Reported measurements

| composition | value [A^3], experimental |
|---|---|
| Zr (P63/mmc, polycrystal, 298 K): Volume of the two-atom cell of hcp Zr compressed to 5.34 GPa at 298 K, down from 46.57 A^3 at zero pressure | 44.2 |
| TiO2 (Pnma): Unit-cell volume (four formula units) of cotunnite-type TiO2 compressed to 42 GPa; the value at that pressure, not a change | 89.94 |